Table 1. Bandgap of some solids
Material	Eg (eV)
CdO	0.84
Cs2O	2.0
PbO (tetragonal)	1.9
ThSO	2.22
BaZr0.5Sn0.5O3	4.2
LaMnPO	1.0
Na6Si3S8O	3.57
Sr3Sc2Cu2S2O5	3.14
CsTe2O6	1.36
CrO3	2.0